Experimental results

## YSnPd2 (Fm-3m): Slope of the superconducting transition temperature of YPd2Sn with hydrostatic pressure, dTc/dP (negative means Tc falls under pressure); uncertainty 0.021 K/GPa; quoted from earlier work, and equal to the slope in Johnson's 1984 thesis
Experimental results
value: -0.226 K/GPa